Bandgap
- Bi₂Ga₄O₉: 2.75 eV
- Na₂Ga₂SiS₆: 3.93 eV
- ZnGa₂Se₄: 2.2 eV
- NdGaO₃: 3.8 eV
- LiGaGe₂Se₆: 2.64 eV
- Ga₄B₂O₉: 4.46 eV